Table 4. Gap of some solids
Material	$E_g$ (eV)
ThNi₂Al₃	0
thorium disilicide	0
Th₃As₄	0.43
Os₃Th₇	0
IrSi₃Th	0
B₆Th	0